The accepted value for the band gap of GdFeO₃ is approximately 2.21 eV. Gd₃WO₆Cl₃ has a wider band gap (3.65 eV) than Gd₂SnSe₅ (1.7 eV). Gd₂O₃'s band gap is approximately 5.3 eV. GdRh₃B is a metal (Eg = 0 eV). Consider BiGdO₃, which has a band gap of about 2.25 eV.